Li0.016Ni0.984O
Bandgap: 3.85 eV

LiLu(MoO4)2
Bandgap: 3.58 eV

LiMo6Se8
Bandgap: 0 eV

LiTaO3
Bandgap: 4.7 eV

Li2NiSn3S8
Bandgap: 1.35 eV

Li2ZnSnS4
Bandgap: 2.87 eV

Li2O
Bandgap: 8.0 eV

LiSi2N3
Bandgap: 6.4 eV

Li2TiTeO6
Bandgap: 3.67 eV

LiCu3TiTe4
Bandgap: 1.34 eV